The forbidden gap is 2.5 eV in MnGeN₂, against 2.29 eV in CuSm₃GeS₇. Going from Sr₂CoGe₂S₆O to Li0.9Zn0.1Ge1.9Ga0.1N3, the forbidden gap rises from 2.77 eV to 3.72 eV. Sr₃GeOS₄ is known to have a forbidden gap of 4.1 eV. Lu(FeGe)₂ has no forbidden gap: it is a metal. E_g(MgGeO₃) = 5.68 eV. Mo₅Ge₃ is a metal, with no forbidden gap. The valence and conduction bands of Na₈Pb₂(Ge₂S₆)₂ are separated by approximately 2.43 eV. LaGe has a forbidden gap of 0 eV. It is a metal.